Table 2. Energy gap of some solids
Material	E_g (eV)
CuGaSe0.75Te1.25	1.44
RhTeCl	0.7
Ba5In4Te4S7	2.13
Bi3Te	0
Li2ZrTeO6	4.06
Ge30P16Te8	0.62
HfS1.81Te0.19	0.88
HgIn2Te4	0.86
Zn0.88Mn0.12Te	2.32
SnSe0.7Te0.3	0.64